BaHgSe₂ possesses a gap of 1.56 eV. Take the gap of GaSe0.32Te0.68 to be 1.77 eV. The gap is 4.75 eV in Rb₂Cd(SeO₃)₂, against 1.43 eV in Cd₅Te₄Se. SnS0.8Se1.2 is a semiconductor. Its gap is around 1.53 eV. CuAl0.5Ga0.5Se2 has a wider gap (2.21 eV) than SrCdSnSe₄ (1.54 eV). Lithium aluminum selenide (LiAlSe₂) is known to have a gap of around 3.6 eV. Copper antimony diselenide (CuSbSe₂) is a semiconductor with a gap of 1.1 eV. Li₂MnSnSe₄ ($E_g$ = 2.03 eV) is a semiconductor.